Values from experiment

## Pb (Fm-3m): Enthalpy of solution of Zn in solid fcc Pb at zero pressure, dilute limit, per mole of Zn and relative to solid Zn metal (positive means dissolving absorbs heat), from the temperature dependence of the saturation solubility
Experimental results
value: 10.62 kcal/mol

## Pd (Fm-3m, 1273 K): Excess partial molar Gibbs energy of V at infinite dilution in solid Pd at 1000 °C, per mole of V (negative means dissolving V is more favourable than in an ideal solution)
Experimental results
value: -36.4 kcal/mol

## GeO2 (P3221, powder): Enthalpy of the transformation from rutile-type (tetragonal) to quartz-type (hexagonal) GeO2 at the high transformation temperature, per mole of GeO2: H(quartz) minus H(rutile); positive means rutile is lower (±0.6)
Experimental results
value: 5.05 kcal/mol

## GaAs (F-43m): Interaction parameter Omega = (mixing enthalpy)/[x(1-x)] for In replacing Ga in solid InxGa1-xAs, relative to GaAs and InAs, per mole of formula units (positive = mixing costs energy); deduced from a model-dependent fit to measured liquidus and solidus lines, the last of four quoted fits
Experimental results
value: 1.65 kcal/mol